SrMg3SiN4 exhibits a band gap of approximately 3.9 eV. For Ca3N2, the band gap is around 1.55 eV. Mo0.5Ru0.5 is a metallic conductor, and has no band gap. Mo3Re has no band gap: it is a metal. The accepted value for the band gap of Y2Mo4O15 is around 3.5 eV. ZnMoO4 is a wide-gap material whose band gap is 3.22 eV. Mo8P5 is metallic, so its band gap is 0 eV. Take the band gap of Na2Te3Mo3O16 to be 2.95 eV. Bi2Mo2O9 is a wide-gap material whose band gap is 3.1 eV. MgMoO4 possesses a band gap of 4.97 eV.